Table 7. Band gap of some solids
Material	Eg (eV)
CsCdInTe3	1.78
ZnCd2Se3	1.99
Cd5Te4Se	1.43
Cd(InTe2)2	1.15
cadmium selenogallate	2.43
Cd0.908Zn0.092Te	1.56